| Compound | Bandgap (eV) |
|---|---|
| Cd4P2Cl3 | 2.21 |
| Cd3As1.32P0.68 | 0.23 |
| SrCdSnS4 | 2.05 |
| Cd0.2995Hg0.7005Te | 0.23 |
| Cs2Cd3Te4 | 2.45 |
| CeRhSi3 | 0 |